Table 2. Band gap of some solids
Material	E_g (eV)
Dy4O4Se3	1.32
DyNbO4	4.93
CsDyZnS3	3.84
CsZnDyTe3	2.12
ZnDy2S4	3.1
CdDy2S4	2.5